The band gap of MgSn(OH)₆ is 4.09 eV. Consider Cs₂Sb₂Sn₃S₁₀, which has a band gap of 2.34 eV. Sn₂SbS₂I₃ has a band gap of 1.5 eV. Going from SnS1.7Se0.3 to SnS₂, the band gap rises from 1.87 eV to 2.2 eV. CuSnCrS₄ and Li₂SnTeO₆ have band gaps of 0.9 and 4.0 eV, respectively. Consider KInSnS₄, which has a band gap of 2.3 eV. Ce₂Sn₅ is a metal ($E_g$ = 0 eV). Cu₂Sn₃S₇'s band gap is 0.93 eV.